| Compound | Bandgap (eV) |
|---|---|
| Li₄CdSn₂S₇ | 2.59 |
| lithium fluoride | 13.7 |
| Li₂SrSiS₄ | 3.94 |
| lithium ditungstate | 4.03 |
| lithium manganate (LiMn₂O₄) | 1.2 |
| lithium metagermanate (Li₂GeO₃) | 6.0 |
| Li₃Ge₃Se₆ | 2.08 |
| lithium zinc nitride | 1.98 |
| Li₂BaGeSe₄ | 2.4 |
| lithium iridate (Li₂IrO₃) | 0.34 |